FeAsS's band gap is 0.78 eV.

The band gap of LiCaAlF6 is 12.65 eV.

LaSeF (P4/nmm) and LiYF4 have band gaps of 2.2 and 10.3 eV, respectively.